CoBi₃ is a metal, with no bandgap.

Au₂Bi is a metallic conductor, and has no bandgap.

Consider cesium bismuth bromide, which has a bandgap of about 2.54 eV.

Take the bandgap of LiMgBi to be approximately 0.4 eV.

How wide is the bandgap in bismuth oxide iodide (BiOI)? It's 1.79 eV.

How wide is the bandgap in bismuth tellurium iodide (BiTeI)? It's about 0.38 eV.